AlN (P63mc): change of the refractive index below the band gap per GPa of hydrostatic pressure, dn/dP (negative: the index falls) by measurement -> value -0.17 × 10⁻² per GPa
GaAs (F-43m): change of the refractive index below the band gap per GPa of hydrostatic pressure, dn/dP (negative: the index falls) by measurement -> value -1.3 × 10⁻² per GPa